Reported measurements

[lab-measured] Hf2Ni2Sn (P42/mnm): unit cell = a = 7.031 Å, c = 6.761 Å
[lab-measured] RhF3 (P321): unit cell = a = 4.88 Å, c = 6.81 Å, 11.70 Å³ per atom
[lab-measured] C2H3O2 (P21/c, 140 K): unit cell = 8.63 Å³ per atom
[lab-measured] VS2 (P-3m1, film, 1 layer): unit cell = a = 3.26 Å